| Crystal | Forbidden gap (eV) |
|---|---|
| LaInPt | 0 |
| YIn3 | 0 |
| indium monophosphide (InP) | 1.35 |
| GaInP2 | 1.9 |
| InGaS3 | 2.73 |
| hexaindium heptasulfide | 0.64 |